Cobalt disulfide is a metal ($E_g$ = 0 eV).

The valence and conduction bands of NbS₃ (P21/m) are separated by 0.38 eV.

KInSn₂S₆ has a bandgap of approximately 2.17 eV.

ZnEuGeS₄ has a wider bandgap (2.26 eV) than iron germanium sulfide (Fe₂GeS₄) (1.36 eV).

Li₂CdSiS₄ possesses a bandgap of around 3.76 eV.

Zn₃(PS₄)₂ is characterized by a bandgap of about 3.3 eV.

ZnIn₂S₄ (hexagonal) is a semiconductor with a bandgap of around 2.29 eV.

SiSn₂S₄ has a bandgap of about 2.0 eV.

The accepted value for the bandgap of zinc disulfide (ZnS₂) is 2.7 eV.